LiTaO₃ is known to have an energy gap of 4.7 eV.

E_g(Dy₂Mo₂O₇) = 0.17 eV.

K₆Sb₁₂O₁₈(SbS₃)₂ is a semiconductor. Its energy gap is around 2.25 eV.

Bi₁₂GeO₂₀'s energy gap is 3.25 eV.

The energy gap in LiVO₃ amounts to 3.1 eV.

Li₂IrO₃ has an energy gap of 0.34 eV.

Ca₁₂Al₁₄O₃₃ has a wider energy gap (7.0 eV) than PrVO₄ (3.06 eV).

For Sr₃Ge₂O₄Se₃, the energy gap is 2.96 eV.

SrLa₄Ti₄O₁₅'s energy gap is 3.82 eV.